Band gap
- Ta₂O₅: 4.0 eV
- AgNb0.35Ta0.65O3: 3.0 eV
- LaMg0.6667Ta0.3333O3: 4.6 eV
- RbTaN₂: 2.5 eV